Experiment gives C2H3O2N4 (Fdd2, 295 K) a unit cell of a = 14.402 Å, b = 27.795 Å, c = 4.152 Å, 9.44 Å³ per atom.
Experiments find that Tb4CdIr (F-43m, powder) has a unit cell of a = 13.596 Å.
Experiment gives Cs2TcF6 (P-3m1, 200 K) a unit cell of a = 6.24 Å, c = 4.98 Å.
Experiments find that La6OsI10 (P-1, 293 K) has a unit cell of 41.38 Å³ per atom.
Experiments find that YTiFe11 (I4/mmm) has a unit cell of a = 8.503 Å.
Experiment gives CeAgAs2 (Pbcm) a unit cell of a = 5.785 Å, b = 21.066 Å, c = 5.759 Å, 21.93 Å³ per atom.
Experiment gives SmH2ClO2 (P21/m) a unit cell of a = 6.18 Å.
Experiment gives Nb4N5 (I4/m) a unit cell of a = 6.873 Å, c = 4.298 Å, 11.28 Å³ per atom.
Experiments find that Re0.6Mo0.4 (P42/mnm, 295 K) has a unit cell of a = 9.585 Å, c = 4.979 Å.
Experiments find that Ag3Zn2SbO6 (C2/m, powder, monoclinic honeycomb delafossite) has a unit cell of a = 5.383 Å, b = 9.31 Å, c = 6.505 Å.
Experiments find that Hg3Se2Cl2 (I213) has a unit cell of a = 9.06 Å.
Experiment gives ErTiGe (P4/nmm) a unit cell of a = 4.011 Å, c = 7.543 Å, 20.22 Å³ per atom.